The conduction band of Nb2O5 lies 3.4 eV above its valence band.

Pb4(BO3)2SO4's bandgap is 3.65 eV.

Consider CsZr0.5W1.5O6, which has a bandgap of 3.5 eV.

CeTi2O6 has a 2.7 eV bandgap.